HgGa2Se4 is known to have a forbidden gap of 1.95 eV. Take the forbidden gap of In1.6Ga0.4HgSe4 to be 1.69 eV.